Table 9. Energy gap of some solids
Material	$E_g$ (eV)
HoNi₂B₂C	0
SrB₆	1.0
CeIr₃B₂	0
Li₂Pt₃B	0
NbRuB	0
SiB₃	2.0
CeBRh₃	0
LiB₃O₅	7.78
Nb₂B₅	0
Pb₄(BO₃)₂SO₄	3.65